| Crystal | E_g (eV) |
|---|---|
| Ag₂SeO₃ | 3.72 |
| Ag₂MnSnS₄ | 2.0 |